Values from experiment

When Cu2O (Pn-3m, film, UV-vis transmittance and reflectance) is measured, the optical gap is 2.2 eV. When Cu0.32Bi2Se3 (R-3m, doped, reflectance and ellipsometry, 295 K) is measured, the optical gap is 0.66 eV.